Experimental results

compound & method & unit cell \\
\hline
TiPd (Pmma, powder) & experiment & a = 4.56 Å \\
SiO2 (Pnnm, 293 K) & experiment & a = 7.418 Å, b = 14.07 Å, c = 18.706 Å, 18.08 Å³ per atom \\
Bi2Ti2O7 (Fd-3m, powder, 295 K) & experiment & a = 10.38 Å \\
CH3BCl5NSi (P21/m, 100 K) & experiment & a = 7.1 Å, b = 6.856 Å, c = 8.973 Å \\
YbNi2P2 (I4/mmm) & experiment & a = 3.833 Å, c = 9.325 Å \\
Zn5O12 (C2/c, 298 K) & experiment & 15.20 Å³ per atom \\
Ca0.997Sr0.003CO3 (Pnma) & experiment & a = 5.742 Å, b = 4.96 Å, c = 7.964 Å \\
Ho2CuB4O10 (P21/c) & experiment & 9.08 Å³ per atom \\